LaRuSi3 is a metal (E_g = 0 eV). With a band gap of 1.6 eV, lanthanum rhodium oxide (LaRhO3) is a semiconductor. Lanthanum tritelluride is metallic, so its band gap is 0 eV. Consider La2Co2Se2O3, which has a band gap of approximately 1.4 eV. La3AsS5Br2's band gap is around 2.83 eV. For lanthanum digermanide (LaGe2), the band gap is zero.